BaHf0.331Zr0.669S3 possesses a bandgap of 1.88 eV. HfV₂Ga₄ is a metal (E_g = 0 eV). The accepted value for the bandgap of lead hafnium oxide (PbHfO₃) is 3.4 eV. Hf₃Co(CuS₄)₂ exhibits a bandgap of 0.22 eV. HfS1.66Se0.34 is a semiconductor with a bandgap of 1.73 eV. Hf₃SeS₅ is a semiconductor with a bandgap of about 1.73 eV. For hafnium(III) nitride (HfN), the bandgap is zero. E_g(Ba4Hf1.056Zr2.944S12) = 1.88 eV. Hf₅Ge₃ has no bandgap: it is a metal. For HfS1.36Se0.64, E_g = 1.66 eV.